Laboratory data

Task: give the experimental result for Nb2Bi2PbO9 (Cmc21, at an unstated temperature, by diffuse reflectance, on a powder).
Answer: optical gap 2.88 eV

Task: give the experimental result for SnO1.985Cl0.015 (P42/mnm, film, UV-vis).
Answer: optical gap 3.97 eV

Q: What optical gap has been measured for CrSBr (Pmmn, film, 3 layers, micro-photoluminescence, 4 K)?
A: 1.33 eV.

Q: What optical gap has been measured for ZnSnO3 (R-3, at an unstated temperature, by optical absorption)?
A: 3.7 eV.

Task: give the experimental result for TeO3 (R-3c, at an unstated temperature, by diffuse reflectance).
Answer: optical gap 3.1 eV

Q: What optical gap has been measured for NaSbS2 (C2/c, at room temperature, by diffuse reflectance, on a powder)?
A: 1.73 eV.

Task: give the experimental result for Rb2Ba(MoO4)2 (R-3m, UV/Vis-NIR absorption edge).
Answer: optical gap 4.4 eV

Task: give the experimental result for Zn0.95Ga0.05O (P63mc, film, Tauc plot).
Answer: optical gap 3.52 eV

Q: What optical gap has been measured for Cu2O (Pn-3m, film, UV-vis transmittance and reflectance)?
A: 2.2 eV.

Q: What optical gap has been measured for Si3N4 (P31c, powder, diffuse reflectance edge)?
A: 5.6 eV.

Q: What optical gap has been measured for CuGeO3 (Pmma, roughly, at an unstated temperature, from the absorption edge)?
A: 3.5 eV.

Q: What optical gap has been measured for CdBr2 (R-3m, lowest exciton absorption band)?
A: 4.96 eV.